Band gap
- protactinium: 0 eV
- lead(II) telluride (PbTe): 0.31 eV
- Pb0.8Sn0.2Te: 0.2 eV
- lead(II) selenate (PbSeO4): 4.3 eV
- Ag5Pb2O6: 0 eV
- PbTb2Te4: 0.49 eV